| Material | E_g (eV) |
|---|---|
| Cu0.9Ni0.1 | 0 |
| RbCuZrS₃ | 1.44 |
| BiCuTeO | 0.4 |
| samarium copper oxide (Sm₂CuO₄) | 1.2 |
| Cu0.68Ga0.64Ge0.35S2 | 2.3 |
| barium copper sulfur fluoride (BaCuSF) | 3.2 |